Energy gap
- Na₂KSb: 1.0 eV
- NaGe₃P₃: 2.06 eV
- Na₆ZnS₄: 3.47 eV
- NaV₂O₅: 0.9 eV
- NaZrCuSe₃: 1.0 eV
- Na₄SnSe₄: 2.17 eV